E_g(Ag6PS5Cl) = 2.01 eV. Take the band gap of NiCl2 to be 4.7 eV. How wide is the band gap in CsCl? It's 8.3 eV. K2PdCl4 is a semiconductor with a band gap of approximately 1.83 eV. It takes 2.87 eV to lift an electron across the band gap of CdSnSCl2. For Hg3AsS4Cl, E_g = 2.41 eV. The band gap of CeClO (3.05 eV) is narrower than that of Cs4PbCl6 (4.37 eV). It takes about 3.0 eV to lift an electron across the band gap of CrCl3. RhTeCl's band gap is approximately 0.7 eV.